BaV₂SeO₈
Bandgap: 2.13 eV

CuAl0.5Ga0.5O2
Bandgap: 2.84 eV

lithium triniobate (LiNb₃O₈)
Bandgap: 3.71 eV

ytterbium manganite
Bandgap: 1.35 eV

Cu₂PHO₅
Bandgap: 3.2 eV

Hg₂Nb₂O₇
Bandgap: 1.8 eV

SrSi₂O₂N₂
Bandgap: 5.88 eV

dodecacalcium hepta-aluminate (Ca₁₂Al₁₄O₃₃)
Bandgap: 7.0 eV

copper(I) oxide
Bandgap: 2.1 eV

Al₂SiO₅
Bandgap: 9.4 eV